| Compound | $E_g$ (eV) |
|---|---|
| PdPS | 1.4 |
| Pb19As26S58 | 1.59 |
| Ba2As1.25Sb0.75S5 | 1.82 |
| YbS | 1.0 |
| BaCoSO | 1.3 |
| CdEr2S4 | 1.8 |